{"formula": "Mn7BiO12 (Cm, polycrystal, 300 K)", "source": "measured", "electronic permittivity": 6.8}
{"formula": "ZnCu2SnS4 (I-4)", "source": "measured", "electronic permittivity": 7}
{"formula": "YTiO3 (Pnma, along a, 25 K)", "source": "measured", "electronic permittivity": 4.1}
{"formula": "BaBiO3 (C2/m)", "source": "measured", "electronic permittivity": 5}
{"formula": "CeFe4P12 (Im-3, filled skutterudite, cubic)", "source": "measured", "electronic permittivity": 31}
{"formula": "Sb2Te3 (R-3m, in the basal plane)", "source": "measured", "electronic permittivity": 51}
{"formula": "MnO (Fm-3m, rocksalt)", "source": "measured", "electronic permittivity": 4.85}
{"formula": "LaOMnAs (P4/nmm, ceramic, tetragonal, 294 K)", "source": "measured", "electronic permittivity": 8}
{"formula": "TlBr (Pm-3m, 290 K)", "source": "measured", "electronic permittivity": 5.34}
{"formula": "YbF3 (Pnma, along a, 295 K)", "source": "measured", "electronic permittivity": 2.529}
{"formula": "LiGaO2 (Pna21, along c)", "source": "measured", "electronic permittivity": 3.017}
{"formula": "CrSi2 (P6422)", "source": "measured", "electronic permittivity": 30}